Measured properties

compound, source, Debye temperature [K]
"FeS (P4/nmm, tetragonal anti-PbO type, calorimetric)", experimental, 257
"Au0.35Pd0.65Te2 (P-3m1, calorimetric)", experimental, 187
"NaCl (Fm-3m, elastic)", experimental, 306
"Nb2AlC (P63/mmc, polycrystal, elastic)", experimental, 577
"LaV2Al20 (Fd-3m, ceramic, CeCr2Al20-type cubic, calorimetric)", experimental, 525
Zr (P63/mmc), experimental, 291
"Ca (Fm-3m, calorimetric)", experimental, 250
"MgNi3C (Pm-3m, polycrystal, calorimetric)", experimental, 280
"Fe0.498Ni0.502 (Fm-3m, elastic)", experimental, 419
In (I4/mmm), experimental, 108
"Ti5AlSn2 (I4/mcm, polycrystal, calorimetric)", experimental, 386
"YbAgCu4 (F-43m, calorimetric)", experimental, 279
"NbFeSb (F-43m, polycrystal, calorimetric)", experimental, 375
"Nb2TiMo (Im-3m, calorimetric)", experimental, 322
"NbNi2Sn (Fm-3m, calorimetric)", experimental, 206
Rh (Fm-3m), experimental, 512
"YSn3 (Pm-3m, calorimetric)", experimental, 210
"ZnSnSb2 (I-42d, polycrystal, elastic)", experimental, 243
"URhIn5 (P4/mmm, tetragonal HoCoGa5-type, calorimetric)", experimental, 187
"LiPd2Ge (Fm-3m, from the heat capacity's T³ term, on a polycrystal)", experimental, 244
"Cd2Os2O7 (Fd-3m, pyrochlore, calorimetric)", experimental, 463
"Zr2Ni (I4/mcm, polycrystal, elastic, 295 K)", experimental, 228
"Cd2Os2O7 (Fd-3m, polycrystal, calorimetric)", experimental, 354
"LaFeAsO0.85 (P4/nmm, ceramic, ZrCuSiAs-type tetragonal, calorimetric)", experimental, 299
"CaFe2As2 (Fmmm, calorimetric)", experimental, 292
"LiC6 (P6/mmm, calorimetric)", experimental, 710
"VNi2Al (Fm-3m, calorimetric)", experimental, 358
"ZrZn2 (Fd-3m, calorimetric)", experimental, 340
"CuGaSe2 (I-42d, calorimetric)", experimental, 262
"NaAgGa6Te10 (R32, 95% dense, elastic)", experimental, 161.9
"LaPt4Ge12 (Im-3, polycrystal, calorimetric)", experimental, 209
"Pd0.3Rh0.7 (Fm-3m, calorimetric)", experimental, 447.5